Values from experiment

- LaScO3 (Pnma, powder, 295 K): ScO6 bond-length distortion (mean squared relative deviation of the six Sc-O distances from their mean, average structure) with 60% of the La replaced by Y (0.099e-4 in LaScO3): value (measured) 0.183 1e-4